Hg2Nb2O7 (Eg = 1.8 eV) is a semiconductor. For pentaniobium trisilicide, the forbidden gap is zero. The forbidden gap in triniobium octachloride amounts to about 1.12 eV. Ag2Nb4O11's forbidden gap is approximately 3.1 eV.